The bandgap is 2.7 eV for YVSe₂O₈, 4.28 eV for MgTa₂O₆, 8.23 eV for CsBe₂BO₃F₂, 1.8 eV for BiMnVO₅, 1.82 eV for Bi₄O₇, 0.58 eV for Ba₃GeO, 1.8 eV for Hg₂Nb₂O₇, 1.38 eV for CuCo₂O₄, 3.06 eV for Ti0.96Cu0.04O2 and 4.9 eV for YbNbO₄.